How wide is the band gap in Gd3Ga3Al2O12? It's approximately 5.96 eV.

It takes about 7.08 eV to lift an electron across the band gap of gadolinium orthoaluminate (GdAlO3).